Experimental results

ZnO (Fm-3m, film): Quadratic coefficient A2 in the long-wavelength refractive index of rocksalt MgxZn1-xO, n = 2.146 - 0.508 x + A2 x^2, fitted for Mg fractions x = 0.68 to 1 (uncertainty 0.01). Positive means the index lies below a straight line in x | measured | value 0.083 per unit Mg fraction x squared